The band gap of dizirconium silicide (Zr₂Si) is 0 eV, as it is metallic. What is the band gap of zirconium nickel tin? It is approximately 0.46 eV. ZrNi₂Sn is a metal, with no band gap. Take the band gap of KZrCuSe₃ to be about 0.9 eV.